TlSmP2Se6 (P21, powder, 293 K) | measured | unit cell b = 7.595 Å
Ca3Sc2Si3O12 (Ia-3d) | measured | unit cell a = 12.25 Å, 11.49 Å³ per atom
Na3P11 (Pbcn) | measured | unit cell a = 9.828 Å, b = 12.466 Å, c = 10.41 Å, 22.77 Å³ per atom
Mn3CoGe (P213, powder, 295 K) | measured | unit cell a = 6.395 Å